The gap of Cu(NCS)2 (1.3 eV) is narrower than that of C5H6IN3O2 (2.53 eV).